For LiBaF₃, the band gap is around 9.8 eV. The band gap of Li₂Pd₃B is 0 eV, as it is metallic. Li₂TeS₃ exhibits a band gap of 1.95 eV. Li₃CuO₃ is a semiconductor whose band gap is 0.88 eV. The band gap of LiInSe₂ is around 2.86 eV. What is the band gap of Li₂CO₃? It is 7.5 eV.